LaMg0.6667Ta0.3333O3 is a wide-gap material with a band gap of around 4.6 eV. La₄Sb₃ has a band gap of 0 eV. It is a metal. LaAlO₃ has a band gap of around 5.6 eV. LaZn₃P₃ is known to have a band gap of 0.4 eV. The conduction band of La₃TaO₇ lies around 4.6 eV above its valence band. LaNi₂Ge₂ has a band gap of 0 eV. It is a metal. LaI₃'s band gap is 3.3 eV. What is the band gap of Ir₃La₇? It has none, as it is a metal. LaNi₃Cu₂ has a band gap of 0 eV. It is a metal. The valence and conduction bands of CaLa₂Ti₃O₁₀ are separated by around 3.4 eV.